Q: What unit cell has been measured for Mn0.5Co0.5Ge (P213, cubic B20, 300 K)?
A: a = 4.718 Å.

Q: What unit cell has been measured for K2PtCl6 (Fm-3m, 295 K)?
A: a = 9.754 Å, 25.78 Å³ per atom.

Q: What unit cell has been measured for NdMg (Pm-3m)?
A: a = 3.881 Å, 29.23 Å³ per atom.

Task: give the experimental result for MgNi (P4/mmm).
Answer: unit cell a = 2.997 Å, c = 3.166 Å

Q: What unit cell has been measured for PbTe (Fm-3m, powder, rocksalt, 300 K)?
A: a = 6.46 Å.

Task: give the experimental result for Li2Fe(SO4)2 (P21/c, powder, 10 K).
Answer: unit cell a = 4.984 Å, b = 8.191 Å, c = 8.811 Å

Task: give the experimental result for Ag (Fm-3m, powder, fcc).
Answer: unit cell a = 4.084 Å

Q: What unit cell has been measured for Ce6Mg23Ge (Fm-3m, powder, 298 K)?
A: a = 14.597 Å.

Task: give the experimental result for Fe58.8Cr15.8Co23.3W2.1 (Im-3m, BCC solid solution (alpha)).
Answer: unit cell a = 2.878 Å

Q: What unit cell has been measured for C9H11NO3 (P21, 294 K)?
A: 9.02 Å³ per atom.

Task: give the experimental result for YHg3 (P63/mmc).
Answer: unit cell a = 6.541 Å, c = 4.87 Å, 22.56 Å³ per atom

Q: What unit cell has been measured for Hf2SnC (P63/mmc, powder, 211 MAX phase, hexagonal, 300 K)?
A: a = 3.321 Å, c = 14.37 Å.

Q: What unit cell has been measured for ZnPdF6 (R-3, powder)?
A: a = 4.95 Å.

Q: What unit cell has been measured for Na2MgScF7 (Imma, powder)?
A: a = 7.34 Å, b = 10.43 Å, c = 7.55 Å.

Q: What unit cell has been measured for MnFe2Si (Fm-3m, polycrystal, 295 K)?
A: a = 5.685 Å.

Q: What unit cell has been measured for HfCoSb (F-43m)?
A: a = 6.038 Å.